PuPd3 has a band gap of 0 eV. It is a metal. PuRh2 is metallic, so its band gap is 0 eV. Pu is a metal, with no band gap. PuC is a metallic conductor, and has no band gap.